| Material | Band gap (eV) |
|---|---|
| YVO3 | 1.7 |
| YMo6S8 | 0 |
| YSe | 0 |
| Y4Ti(SeO)4 | 0.32 |